Band gap
- CuGa₃Se₅: 1.82 eV
- C₁₆H₂₄Br₂Cl₂CuN₂: 2.09 eV
- cuprous selenide: 1.2 eV
- copper thiochromite: 0 eV
- cuprous tetrachloroaluminate (CuAlCl₄): 4.39 eV
- LaOCuSe: 2.8 eV
- Cu₃PS₃Se: 2.06 eV
- BaCu₂S₂: 2.3 eV
- Cu₂WO₄: 1.97 eV
- copper(II) niobate (CuNb₂O₆): 1.9 eV